Another example is RbEr2AsS7, with a band gap of 2.42 eV. Another example is SrGeOS2, with a band gap of 3.9 eV. Another example is Cs2SnS14, with a band gap of around 2.44 eV. BaCeCuS3 is known to have a band gap of around 1.8 eV. Consider Tl3VS4, which has a band gap of 1.8 eV. Another example is SnP2S6, with a band gap of around 2.3 eV. For Bi2S3, Eg = 1.3 eV. SnS1.4Se0.6 is a semiconductor with a band gap of 1.65 eV. Eg(K2Cu2ThS4) = 2.17 eV. CuSbS2 is known to have a band gap of about 1.5 eV.